It takes 2.91 eV to lift an electron across the bandgap of Cs2Ga2S5. GaLa3 is a metallic conductor, and has no bandgap. The bandgap of silver gallium diselenide (AgGaSe2) is 1.8 eV. For FeGa2.466Al0.534, $E_g$ = 0.35 eV.